Laboratory data

compound & method & static permittivity \\
\hline
Pr2MnNiO6 (P21/c) & experiment & 23 \\
SmCrO3 (Pnma, polycrystal) & experiment & 23.7 \\
Ba3Ta2ZnO9 (P-3m1, polycrystal) & experiment & 28 \\
AlPO4 (P3221, in the basal plane) & experiment & 4.55 \\
BaTiO3 (P63/mmc, 6-layer polytype, in the basal plane) & experiment & 70 \\
RbTaO3 (Amm2, 5 K) & experiment & 200 \\
CsF (Fm-3m, 293 K) & experiment & 8.08 \\
NiO (Fm-3m, 298 K) & experiment & 11.9 \\
PbSe (Fm-3m) & experiment & 280 \\
Ba2Sr3Nb4O15 (P-3c1, 95% dense) & experiment & 51 \\
RbCl (Fm-3m) & experiment & 4.91 \\
GaP (F-43m) & experiment & 11.11 \\
BaTiO3 (P4mm, along c) & experiment & 56 \\
Cd0.94Zn0.06As2 (I4122, in the basal plane, 295 K) & experiment & 18.6 \\
Ba0.4Sr0.6TiO3 (Pm-3m) & experiment & 880 \\
Li3SbB0.059O4.089 (P2/c) & experiment & 10.3 \\